Gap
- Cs2AgBr2I: 3.53 eV
- silver monobromide: 2.6 eV
- AgCNO: 4.0 eV
- AgPbBiSe3: 0.48 eV